Cu2CdGeS0.8Se3.2 has a wider band gap (1.45 eV) than cadmium osmate (Cd2Os2O7) (0.08 eV). Cd0.45Mg0.55Se is a semiconductor with a band gap of around 2.82 eV. The valence and conduction bands of Cd0.2995Hg0.7005Te are separated by approximately 0.23 eV. CdGa4Sb4Te has a 0.8 eV band gap. The band gap in Na6CdS4 amounts to about 2.92 eV. The band gap of cadmium chromium selenide (CdCr2Se4) (1.3 eV) is narrower than that of Cd0.9766Zn0.0234Te (1.51 eV). CdDy2S4 is known to have a band gap of 2.5 eV. The band gap of Cd4SiS6 is about 2.75 eV.